LaAl3Au
Bandgap: 0 eV

AgAlS2
Bandgap: 3.13 eV

Al2O3 (sapphire)
Bandgap: 9.0 eV

Er2Al3Si2
Bandgap: 0 eV

AgAlSnSe4
Bandgap: 1.85 eV

Al0.08In1.92Se3
Bandgap: 1.8 eV